Going from Ca₂NiOsO₆ to HoCrO₃, the bandgap rises from 0.33 eV to 3.29 eV.

Going from C₇H₈N₂O₂ to Ca₄Bi₆O₁₃, the bandgap rises from 2.49 eV to 2.82 eV.